The forbidden gap of PbBiO₂Cl is around 2.55 eV. It takes approximately 4.4 eV to lift an electron across the forbidden gap of mercuric chloride (HgCl₂). CuTeCl is a semiconductor with a forbidden gap of approximately 1.4 eV. CsTl0.9Cl3 is known to have a forbidden gap of around 2.5 eV. How wide is the forbidden gap in cesium europium trichloride (CsEuCl₃)? It's 2.91 eV. The forbidden gap in La₃WO₆Cl₃ amounts to approximately 3.84 eV. Re₆Se₈Cl₂ possesses a forbidden gap of 1.58 eV. Take the forbidden gap of thallium(I) chloride (TlCl) to be 3.2 eV. The forbidden gap in Bi₂YO₄Cl amounts to approximately 2.5 eV. The forbidden gap of CsSnCl2.7Br0.3 is approximately 2.71 eV.